Laboratory data

By experiment, one obtains for C18H12CuN6S4 (P-1, 100 K) a unit cell of 12.68 Å³ per atom. By experiment, one obtains for Sr2OI2 (Ibam) a unit cell of a = 7.412 Å.